The forbidden gap of silver monofluoride (AgF) is approximately 2.8 eV.

The accepted value for the forbidden gap of potassium hexafluorosilicate is about 9.6 eV.

For BaSrInO3F, Eg = 4.08 eV.

The forbidden gap in gallium trifluoride (GaF3) amounts to about 9.8 eV.

With a forbidden gap of approximately 2.7 eV, BaSF is a semiconductor.

Consider barium magnesium tetrafluoride (BaMgF4), which has a forbidden gap of 9.5 eV.

Manganous fluoride is known to have a forbidden gap of 9.0 eV.

Sr2SnS3F2 has a forbidden gap of about 3.06 eV.

The forbidden gap is 8.3 eV in barium fluoride bromide, against 8.18 eV in RbBe2BO3F2.